Experimental results

Sr2SnO4 (I4/mmm, powder) by measurement -> bulk modulus 122 GPa
Ho2Si4N6C (P21/c, powder, nitridocarbidosilicate) by measurement -> bulk modulus 162 GPa
NiC2(SN)2 (C2/m, powder, 295 K) by measurement -> bulk modulus 17 GPa
TiOBr (Pmmn, powder, orthorhombic layered oxyhalide, ambient-pressure phase, 300 K) by measurement -> bulk modulus 33.7 GPa
Ti (P63/mmc) by measurement -> bulk modulus 105 GPa
ZnS (P63mc) by measurement -> bulk modulus 80 GPa
TiO2 (P42/mnm) by measurement -> bulk modulus 213 GPa
VPd3 (I4/mmm) by measurement -> bulk modulus 180.3 GPa
Ba2Y(CuO2)4 (Cmmm, powder) by measurement -> bulk modulus 108.4 GPa
ZnAu2C4N4 (P6222, alpha polymorph, hexagonal, quartz-like, 298 K) by measurement -> bulk modulus 16.7 GPa
Fe3N1.1 (P6322) by measurement -> bulk modulus 172 GPa
PbGa6Te10 (P3121, polycrystal) by measurement -> bulk modulus 21.4 GPa
NiF2 (P42/mnm) by measurement -> bulk modulus 119 GPa
CaNiSi2O6 (C2/c) by measurement -> bulk modulus 124 GPa
Na2Ca2(CO3)3 (Amm2) by measurement -> bulk modulus 56.6 GPa
Fe3P (I-4, tetragonal schreibersite-type, 300 K) by measurement -> bulk modulus 162.4 GPa
TiB2 (P6/mmm) by measurement -> bulk modulus 247.5 GPa
Fe2Ni (Fm-3m, 298 K) by measurement -> bulk modulus 101.6 GPa
MnO (Fm-3m, powder) by measurement -> bulk modulus 144 GPa
PbSiO3 (P2/c) by measurement -> bulk modulus 52 GPa
LaBi (Fm-3m, powder, rock salt (B1)) by measurement -> bulk modulus 52 GPa
AgCl (Fm-3m) by measurement -> bulk modulus 44 GPa
Na0.54Mn2O4(H2O)1.5 (P-1, powder, triclinic layered birnessite, 300 K) by measurement -> bulk modulus 60 GPa
Sb2Te3 (R-3m, powder) by measurement -> bulk modulus 30.2 GPa
NaI (Fm-3m) by measurement -> bulk modulus 15.95 GPa
FeSi (P213) by measurement -> bulk modulus 178 GPa
BN (F-43m, powder) by measurement -> bulk modulus 377 GPa
SnS (Pnma, polycrystal, 97% dense) by measurement -> bulk modulus 38.68 GPa
Zn0.96Cu0.03Pb0.01CO3 (R-3c, powder, calcite structure, 300 K) by measurement -> bulk modulus 124 GPa
CuS2 (Pa-3, powder) by measurement -> bulk modulus 98.8 GPa
YCrO4 (I41/a, powder) by measurement -> bulk modulus 151 GPa
SbO2 (C2/c, powder, 296 K) by measurement -> bulk modulus 105 GPa